Some typical values of the band gap are 0 eV for CuCr₂S₄, 1.5 eV for LiIn₂CuSe₄, 1.78 eV for DyMn₂O₅ and 5.72 eV for DyOCl.